Table 6. Band-gap energy of some solids
Material	$E_g$ (eV)
MgSe	4.05
Cu2.09Zn1.06Ge0.95Se4	1.31
LiEuPSe₄	2.0
Ga₂Se₃ (sphalerite)	1.98
K₂ZnSe₂	3.4
K₂EuSiSe₅	2.0